Some typical values of the band-gap energy are 0.19 eV for Tl₄PbTe₃, 2.67 eV for PbSbO₂Br, 0 eV for Pb₃Th and 1.6 eV for Pb₄SeBr₆.